Table 5. Band gap of some solids
Material	Eg (eV)
Sr2GeSe4	2.0
CaTa4O11	4.4
La3TaO7	4.6
Tl3TaS4	2.6